UAl₃ is metallic, so its band gap is 0 eV. UAsS is a metal (Eg = 0 eV).